Reported measurements

compound, source, unit cell
PrAsO4 (I41/a), measured, a = 5.126 Å
"Y2Ti2S2O5 (I4/mmm, powder)", measured, "a = 3.77 Å, c = 22.806 Å"
Cr1.9Fe0.1O3 (R-3c), measured, "a = 4.965 Å, c = 13.595 Å"
CsC (P-62m), measured, a = 8.637 Å
MgH12SO9 (R3), measured, "a = 8.803 Å, c = 9.055 Å, 8.81 Å³ per atom"
Nd2SiO5 (P21/c), measured, "a = 9.229 Å, b = 7.285 Å, c = 6.874 Å"
ZrSiO4 (I41/a), measured, "a = 4.738 Å, c = 10.506 Å"
Cr0.4Fe1.6O3 (R-3c), measured, "a = 5.027 Å, c = 13.685 Å"
"Co3O4 (Fd-3m, powder, cubic spinel)", measured, a = 8.076 Å
Mo5Si3 (I4/mcm), measured, "a = 9.642 Å, c = 4.909 Å"
"Dy4Si3S12 (P21/c, 293 K)", measured, 22.53 Å³ per atom
Cs2SnCl6 (Fm-3m), measured, "a = 10.348 Å, 30.78 Å³ per atom"
TbCo2Ge2 (I4/mmm), measured, "a = 3.982 Å, c = 10.086 Å, 15.99 Å³ per atom"
"C9H10O2 (P-1, 293 K)", measured, 9.08 Å³ per atom
Rb2CuBr2Cl2 (Cmce), measured, "a = 16.252 Å, b = 7.242 Å, c = 7.26 Å, 30.52 Å³ per atom"
"Al2O3 (C2/m, powder)", measured, "a = 11.795 Å, b = 2.91 Å, c = 5.621 Å"
"C3H4O2N5SCl (P21/c, 100 K)", measured, 12.70 Å³ per atom
"Ba3U2As4O19 (C2/c, 293 K)", measured, 15.69 Å³ per atom
LuOI (P4/nmm), measured, "a = 3.858 Å, c = 9.189 Å"
"C8H5NO6 (C2/c, 150 K)", measured, 10.83 Å³ per atom
"SrLaCoO4 (I4/mmm, 298 K)", measured, "a = 3.805 Å, c = 12.485 Å"
CeTaO4 (P21/c), measured, 13.36 Å³ per atom
ErIO (P4/nmm), measured, "a = 3.902 Å, c = 9.172 Å"
GePtSe (Pca21), measured, "a = 6.015 Å, b = 6.072 Å, c = 5.992 Å"